| Compound | E_g (eV) |
|---|---|
| Tb₄GaSbS₉ | 2.44 |
| CuGaTe₂ | 1.23 |
| GaAs0.2Sb0.8 | 0.68 |
| Ho₃GaS₆ | 3.03 |
| CdGaInS₄ | 2.58 |
| Ga0.85In0.15Se | 1.89 |